The band gap of CaAlSi is 0 eV, as it is metallic.

The accepted value for the band gap of Ca(ZnSb)₂ is approximately 0.26 eV.